Na2Nb4O11
Band gap: 3.6 eV

niobium tetratelluride
Band gap: 0 eV

niobium diboride
Band gap: 0 eV

niobium(II) oxide
Band gap: 0 eV

lanthanum orthoniobate (LaNbO4)
Band gap: 4.35 eV

Nb3Sb
Band gap: 0 eV